| Material | $E_g$ (eV) |
|---|---|
| CoSn3 | 0 |
| SnS1.88Se0.12 | 2.01 |
| Rb2SnBr3Cl3 | 3.14 |
| tin(IV) oxide (SnO2) | 3.6 |